Energy gap
- BaTi(PO4)2: 3.8 eV
- La2Ti2O7: 3.8 eV
- CsTi0.5W1.5O6: 3.5 eV
- Tl2S5: 1.5 eV
- CsTl0.84Cl3: 2.5 eV
- Tl2SnSe3: 1.3 eV